{"formula": "CuBi(WO4)2 (P1, powder, band-edge photoluminescence)", "source": "experimental", "band gap [eV]": 2.0}
{"formula": "Li3N (P6/mmm, hexagonal alpha-Li3N, optical measurement)", "source": "experimental", "band gap [eV]": 2.2}